La0.75Y0.25 has a forbidden gap of 0 eV. It is a metal. Y3Ir is a metal, with no forbidden gap. YInO3's forbidden gap is about 3.8 eV. The conduction band of YPtSb lies 0.16 eV above its valence band.